The band gap is 0 eV for Te2Pd and 0 eV for Sc6FeTe2.